InCuSeS
Band gap: 1.2 eV

Bi3In5
Band gap: 0 eV

In2O3
Band gap: 2.8 eV

NaInS2
Band gap: 2.3 eV